Experimental results

- UIn3 (Pm-3m, AuCu3-type cubic): unit cell (experimental) a = 4.601 Å
- ZrPo (P63/mmc): unit cell (experimental) a = 4.031 Å, c = 6.907 Å, 24.30 Å³ per atom
- Cs5Mo21Se23 (P63/m): unit cell (experimental) a = 9.651 Å, c = 29.939 Å, 24.64 Å³ per atom
- Pb0.823Cu3.177V4O12 (Im-3, 295 K): unit cell (experimental) a = 7.331 Å